The band gap is 0.93 eV for Ti₃N₄, 0 eV for Ni0.3333TiS2, 0 eV for RuTi, 0 eV for Ti₃Co, 3.6 eV for KTiNbO₅ and 4.09 eV for KLaTiO₄.